MgSrSnSe4 and Cu1.1Al0.9Se1.9 have band gaps of 1.8 and 2.61 eV, respectively.

AgMo6Se8 is metallic, so its band gap is 0 eV.

Take the band gap of Gd1.05Sc0.95Se3 to be around 1.2 eV.